Reported measurements

compound	nanoindentation hardness (experimental) [GPa]
GaP (F-43m)	12